For Rb1.54Cu0.77Ti7.23O16, the band gap is about 2.35 eV.

What is the band gap of Ti₃Al? It has none, as it is a metal.

SrTiO₃ exhibits a band gap of 3.2 eV.

For Ti₄O₇, Eg = 0.25 eV.

TiRh has a band gap of 0 eV. It is a metal.

The band gap in La₅Ti₂CuS₅O₇ amounts to approximately 1.9 eV.